Laboratory data

Re3Se7Br7 (P31c) by measurement -> unit cell a = 9.476 Å, c = 23.796 Å, 27.21 Å³ per atom
Cs2AgRhCl6 (R-3m, 12-layer polytype, powder, 295 K) by measurement -> unit cell a = 7.231 Å
MgMoN2 (P63/mmc, powder) by measurement -> unit cell a = 2.911 Å, c = 10.55 Å
GdAgGe (P-62m) by measurement -> unit cell a = 7.165 Å, c = 4.234 Å, 20.92 Å³ per atom
CrCoO4 (Cmcm) by measurement -> unit cell a = 5.524 Å, b = 8.308 Å, c = 6.234 Å, 11.92 Å³ per atom
Cu8Ge5C4S16N8 (P42/mmc, 273 K) by measurement -> unit cell a = 11.552 Å, c = 17.6 Å, 28.64 Å³ per atom
BaSm2ZnO5 (Pnma) by measurement -> unit cell a = 12.575 Å, b = 5.804 Å, c = 7.198 Å, 14.59 Å³ per atom
Li0.98MnO2 (Pmmn) by measurement -> unit cell a = 2.805 Å, b = 4.574 Å, c = 5.749 Å
MgSi2B12 (Pnma) by measurement -> unit cell a = 10.98 Å, b = 6.11 Å, c = 8.365 Å, 9.35 Å³ per atom
La1.45Y0.55Ni6.48Mn0.34Al0.19 (P63/mmc, hexagonal Ce2Ni7-type) by measurement -> unit cell a = 5.061 Å, c = 24.552 Å
K0.98Li0.02TaO3 (Pm-3m, doped, cubic perovskite, 300 K) by measurement -> unit cell a = 3.992 Å
La2IrIn8 (P4/mmm, powder) by measurement -> unit cell a = 4.703 Å, c = 12.36 Å